Experimental results

[experimental] Fe (Fm-3m, powder): Rise with pressure of the hcp (epsilon) to fcc (gamma) transition temperature of iron, from the bcc-hcp-fcc triple point at 8.0 GPa and 680 K to about 20 GPa; fcc is stable on the hot side: value = 36 K/GPa
[experimental] La4Ni3O8 (I4/mmm, polycrystal): Rate at which the temperature of the structural and metal-insulator transition of La4Ni3O8 (105 K at ambient pressure; a jumps and c drops on cooling; assigned by the authors to a spin-state change) falls under hydrostatic pressure, linear up to 2 GPa; a positive number means a decrease with pressure: value = 17.2 K/GPa
[experimental] NbB2 (P6/mmm, polycrystal): Pressure slope dTc/dP of the superconducting transition temperature (onset of the resistance drop), linear fit from 0.2 to 34 GPa; negative means Tc falls under compression (2.3 K to 2.0 K): value = -0.012 K/GPa
[experimental] Ti (P6/mmm): Pressure slope dTc/dP of the superconducting transition temperature of omega-Ti below 56 GPa; positive means Tc rises under compression: value = 0.07 K/GPa
[experimental] TaPbSe2 (P-6m2, 295 K): Slope dTs/dP, near room temperature, of the temperature of the first-order structural transition from P-6m2 PbTaSe2 to its high-temperature/high-pressure phase under hydrostatic pressure; negative means pressure lowers the transition temperature (about 425 K at ambient pressure): value = -1400 K/GPa
[experimental] Sr(FeAs)2 (I4/mmm, polycrystal): Initial slope with hydrostatic pressure of the antiferromagnetic (spin-density-wave) ordering temperature of SrFe2As2, which coincides with the tetragonal to orthorhombic transition and is 205 K at ambient pressure; negative means pressure lowers it: value = -13 K/GPa
[experimental] Mg (P63/mmc, powder): Initial slope dTm/dP of the melting temperature of hcp magnesium with pressure, at zero pressure (positive: pressure raises the melting point; uncertainty 5 K/GPa): value = 60 K/GPa
[experimental] NbO2 (I41/a): Rate at which pressure lowers the temperature of the semiconductor-to-metal (distorted rutile to rutile) transition of NbO2, -dT/dP (positive means a fall), from 1067 K at ambient pressure: value = 16 K/GPa
[experimental] CrBr3 (R-3, powder): Slope dTc/dP of the ferromagnetic Curie temperature with quasi-hydrostatic, not uniaxial, pressure over 0-2.8 GPa (Tc = 36 K at ambient pressure); negative means compression lowers Tc: value = -4.1 K/GPa
[experimental] B2Mo (P6/mmm): Pressure slope of the superconducting transition temperature of AlB2-type MoB2 between about 70 and 110 GPa; positive means Tc rises under compression: value = 0.1 K/GPa
[experimental] Te2Pd (P-3m1): Approximate pressure slope of the superconducting transition temperature, dTc/dP, between 1 GPa (1.8 K) and 5.5 GPa (0.82 K); negative means Tc falls under pressure: value = -0.22 K/GPa